GaInP2 is known to have an energy gap of about 1.9 eV.

With an energy gap of around 0.7 eV, In3As1.989P1.011 is a semiconductor.

Another example is Zn2In2S5, with an energy gap of about 2.62 eV.

For Cd(InTe2)2, the energy gap is around 1.15 eV.

CdAlInS4 is a wide-gap material with an energy gap of around 3.2 eV.

Cs2InAgBr6 possesses an energy gap of about 2.36 eV.